PuPt₂ is a metal, with no band gap. The valence and conduction bands of Cs₂PtI₆ are separated by around 1.3 eV. ScPt₂ is a metal (Eg = 0 eV). PtTe has a band gap of 0 eV. It is a metal.